Some typical values of the energy gap are 3.64 eV for Zn0.59Be0.41Se, 1.61 eV for Cd0.97Be0.03Te, 0 eV for titanium diberyllide, 5.5 eV for beryllium monosulfide, 4.35 eV for Si3(BiO3)4, 0.4 eV for LiMgBi, 1.2 eV for CuBi(PSe3)2, 3.22 eV for bismuthyl chloride, 0 eV for Bi4Rh and 0.6 eV for silver bismuth selenide (AgBiSe2).